By experiment, one obtains for NaNiP3O9 (Pcca, 298 K) a unit cell of a = 13.73 Å, b = 10.54 Å, c = 9.83 Å, 12.7 Å³ per atom.

Measurements on C5NF5 (P21/c, 100 K) yield a unit cell of 12.6 Å³ per atom.

By experiment, one obtains for K3HgN5O11 (Pnma) a unit cell of a = 12.12 Å, b = 10.58 Å, c = 9.28 Å, 14.9 Å³ per atom.

Measurements on RbCuZrSe3 (Cmcm, 293 K) yield a unit cell of c = 10.19 Å.

Measurements on Sr3Ir2O7 (Ccce, orthorhombic Ruddlesden-Popper n=2, Bbeb, Bbeb setting, 295 K) yield a unit cell of a = 5.51 Å, b = 5.51 Å, c = 20.88 Å.

By experiment, one obtains for H4NF (R3c) a unit cell of a = 8.51 Å, c = 16.34 Å, 7.1 Å³ per atom.

By experiment, one obtains for Rh1.22Te2 (P-3m1, 300 K) a unit cell of a = 3.92 Å, c = 5.4 Å.

Measurements on C14H18CoN2O5 (P1, 296 K) yield a unit cell of 11.2 Å³ per atom.

Measurements on Co0.3Zn0.7Fe2O4 (Fd-3m) yield a unit cell of a = 8.43 Å.

Measurements on Mg2SiPt (P63/mmc) yield a unit cell of a = 4.25 Å, c = 8.54 Å, 16.7 Å³ per atom.

Measurements on C8H16Au2N8O8Zn (P-1, 293 K) yield a unit cell of 12.6 Å³ per atom.

Measurements on La2NiSb (Pnma) yield a unit cell of a = 8.26 Å, b = 4.52 Å, c = 11.96 Å.

Measurements on Cs2CeCl6 (P-3m1) yield a unit cell of a = 7.48 Å, c = 6.04 Å.

By experiment, one obtains for Ni1.002Ge0.974Al0.024 (Pnma) a unit cell of a = 5.39 Å, b = 3.44 Å, c = 5.82 Å.

By experiment, one obtains for SrSO4 (Pnma) a unit cell of a = 8.37 Å, b = 5.36 Å, c = 6.87 Å, 12.8 Å³ per atom.

By experiment, one obtains for KAu4In6 (P-6m2, 293 K) a unit cell of a = 8.06 Å.